Table 3. Bandgap of some solids
Material	E_g (eV)
CePt2Sn2	0
AlPt	0
BaPtSi3	0
PtTl2	0
BiPt	0
Ce3Pt3Sb4	0.08